The gap is 0 eV for NiZr, 0 eV for Os2Zr, 1.97 eV for BaZrN2, 1.1 eV for ZrSe3, 2.1 eV for ZrS3 and 1.88 eV for BaHf0.45Zr0.55S3.